Mg3(VO4)2 has a wider forbidden gap (3.85 eV) than tungsten dichloride dioxide (2.8 eV).

LaOCuS is a wide-gap material with a forbidden gap of 3.1 eV.

SmZnAsO is characterized by a forbidden gap of 1.9 eV.

Another example is V2PbO6, with a forbidden gap of around 2.6 eV.

LiMgP0.83V0.17O4 is characterized by a forbidden gap of approximately 3.9 eV.